Pd (Fm-3m, surface, (100) face, fcc, 150 K): change of first interlayer spacing d12 relative to bulk spacing, clean surface | measured | value 0.2 %
Pd (Fm-3m, (111) face): Change of the spacing between the first and second atomic layers of Pd(111), relative to the bulk spacing, by ion scattering (positive is expansion; uncertainty ±4.4 percentage points) | measured | value 0 %
Au (Fm-3m, (110) face): Change of the spacing between the top two atomic layers of the clean, reconstructed Au(110) surface, as a percentage of the bulk (110) layer spacing (negative is a contraction; uncertainty 3.5 percentage points) | measured | value -20.1 %
Mn3Ge (P63/mmc, powder, 90 K): Spontaneous volume magnetostriction at 90 K: cell volume in the 120° antiferromagnetic state relative to the paramagnetic volume roughly extrapolated from above the Néel temperature (positive means the ordered state is larger) | measured | value 0.6 %
SiO2 (P42/mnm, powder): Change in unit-cell volume of stishovite holding about 1.7 wt% water, relative to anhydrous stishovite, at ambient conditions (approximate; positive is expansion). The H is present as interstitial H2O and possibly OH at Si vacancies, not in place of O | measured | value 0.4 %
BaRuO3 (P63/mmc, 6-layer polytype, powder): Share of the corner-sharing octahedral sites (2a) occupied by Ti in 6H BaRuO3 with nominally one third of the Ru replaced by Ti; a random distribution would give 33%, so Ti prefers this site | measured | value 51.2 %
PbS (Fm-3m, 80 K): Share of trace Sb atoms (at most 1e17 per cm3) that sit on S sites rather than Pb sites in S-rich p-type PbS (about 1e18 holes per cm3), taken as the relative area of the anion-site line in the 119Sb emission Mössbauer spectrum (±2) | measured | value 21 %
CrSi2 (P6222, polycrystal): Fall in frequency of the Raman mode assigned to Cr vibration (from 9.24 to 9.20 THz) when 8% of the Cr in CrSi2 is replaced by Mo; positive means softening | measured | value 0.4 %
Cr3Te4 (C2/m, powder): Approximate decrease of the volume of the CrTe6 octahedron around the Cr(2) site (Wyckoff 4i) between ambient pressure and 30 GPa; positive means it shrinks. Quasi-hydrostatic compression, not biaxial strain | measured | value 29 %
KBr (Fm-3m): Volume decrease of KBr on going from rocksalt to CsCl type at the transition pressure, as a percentage of the rocksalt volume (positive means CsCl type is denser), from Bridgman's pressure-volume measurements | measured | value 10.5 %
Ca(FeAs)2 (I4/mmm, powder): Relative change of the tetragonal a lattice constant of Ca(Fe1-xNix)2As2 over the whole range from x = 0 to x = 1 (all Fe replaced by Ni); positive is an expansion; not linear in x, steepest between x = 0.3 and 0.5 | measured | value 4 %
Cs(MnP)2 (I4/mmm, powder): Relative change of lattice constant c of CsMn2P2 on cooling from 17 K to 10 K, through the 17 K and 11 K transitions at which its C-type antiferromagnetic order becomes static (positive means expansion; neutrons see the same C-type order above and below) | measured | value 0.07 %
Fe3Ge (P63/mmc): Relative decrease in the magnetization of hexagonal Fe3Ge when 20% of the Fe is replaced by Mn (positive means lower than without Mn; measuring temperature not stated) | measured | value 19 %
Zn3P2 (P42/nmc, film): Out-of-plane strain along c (positive = expansion) of a (001) Zn3P2 film under biaxial, not uniaxial, in-plane compression from coherent growth on GaAs(001), lattice mismatch 1.3% | measured | value 0.91 %
Na2Mg(CO3)2 (R-3): Shortening of the hexagonal a axis between ambient pressure and 6 GPa of hydrostatic pressure at room temperature (positive means shorter) | measured | value 1.6 %
Fe (Fm-3m, nanostructure): Contraction of the c axis (cubic to slightly tetragonal; positive means c shrinks) when fcc Fe orders antiferromagnetically on cooling through its Neel temperature | measured | value 0.32 %
La (P63/mmc, polycrystal): Amount by which the electrical resistivity of fcc La is lower than that of dhcp La, in percent of the dhcp value (positive means fcc is lower); the two have almost the same temperature dependence, measured from 5 to 300 K | measured | value 10 %
LiNbO3 (R3c): Approximate share of Er dopant atoms that substitute on the Nb site, most of the Er being on the Li site (Er concentration not stated) | measured | value 30 %
BaFeO3 (Pm-3m, powder): Relative change of the 57Fe hyperfine field of cubic BaFeO3 near liquid-helium temperature on compression from 2 GPa (29.4 T) to 3 GPa (31.0 T); positive is an increase | measured | value 5.4 %
MgO (Fm-3m, film): Lattice mismatch of a (111) rock-salt film to its 4H-SiC(0001) substrate, from out-of-plane X-ray spacings (positive means the film's spacing is larger), with 28% of the Mg in MgO replaced by Ca; a pure MgO film gives -3.9%, so Ca expands the lattice | measured | value 0.7 %
CuGeO3 (Pmma, powder, 78 K): Relative change of the distance from Mn on a Cu site to its four nearest Ge neighbours, against the host's Cu-Ge distance (3.29 A), in CuGeO3 with 1.5% Mn, by EXAFS at 78 K; positive means longer; uncertainty 0.6 percentage points | measured | value 1 %
InCuSe2 (I-42d, powder): Drop in volume at the chalcopyrite to NaCl-type transition of CuInSe2 at 7.6 GPa (positive means the NaCl-type phase is smaller; one round figure given for CuInS2, CuInSe2 and CuInTe2 alike) | measured | value 10 %
AlB2 (P6/mmm, powder, in the basal plane, 16 to 298 K): Total relative increase of the in-plane lattice constant a on warming from 16 K to 298 K (positive = expansion) in Al0.5Mg0.5B2, i.e. AlB2 with half of the Al replaced by Mg, with Al and Mg ordered in alternate layers | measured | value 0.088 %
GaAgO2 (R-3m, 3-layer polytype, powder, 295 K): Relative contraction of the c lattice constant (hexagonal axes) of delafossite AgGaO2 when hydrostatic pressure rises from 1.7 to 9.7 GPa at room temperature (positive means c shrinks) | measured | value 0.94 %
BeS (F-43m, powder, 295 K): Volume decrease of BeS at the pressure-induced transition from zinc-blende to the NiAs structure at room temperature (positive means the NiAs phase is smaller; no pressure medium) | measured | value 11 %
CsCl (Fm-3m, 719 K): Volume increase of CsCl on going from the CsCl-type structure (a = 4.227 A) to rocksalt (a = 7.077 A) at the transition point, found at 446 degrees C, as a percentage of the CsCl-type volume (positive: rocksalt is larger) | measured | value 17 %
Ba(FeAs)2 (I4/mmm, powder): Relative shortening of the c axis of tetragonal BaFe2As2 from ambient pressure to 6.5 GPa; positive means contraction | measured | value 3.66 %
CrPS4 (C2/m, powder, 37 K): Approximate relative contraction (a sharp dip; positive means shorter) of the Cr-Cr distance d2 (the J2 bond of the chains along b) at the 37 K transition between A-type antiferromagnet and paramagnet | measured | value 0.13 %
BaS (Fm-3m): Volume decrease of BaS on going from the rocksalt (B1) to the CsCl-type (B2) phase at 6.5 GPa, in per cent of the B1 volume at that pressure (positive means a collapse) | measured | value 13.7 %
V2O3 (R-3c): Decrease in volume on heating through the first-order transition from the antiferromagnetic insulator (monoclinic) to the paramagnetic metal (corundum structure); positive means the antiferromagnetic phase has the larger volume | measured | value 1.4 %
GaN (P63mc, film): Approximate share of implanted Te atoms that sit on Ga lattice sites (slightly displaced from them) in as-implanted wurtzite GaN with a peak Te concentration of 0.2 at.%; no Te was seen substituting on N sites, and annealing at 900 degC lowered the substitutional share | measured | value 70 %
Pd (Fm-3m, film): Share of the in-plane Co–Pd lattice misfit that is relaxed, rather than kept as coherent strain, in Co/Pd (111) multilayers: lower end of the reported range of 80–85%, independent of Co layer thickness over the range studied (layer thicknesses not given in the abstract) | measured | value 80 %